| Crystal | E_g (eV) |
|---|---|
| MnGa2S4 | 3.47 |
| AgGaSnSe4 | 1.7 |
| GaS0.37Se0.63 | 2.24 |
| In0.14Ga0.86Sb | 0.55 |
| Ba2YGaTe5 | 1.08 |
| GaAs0.2Sb0.8 | 0.68 |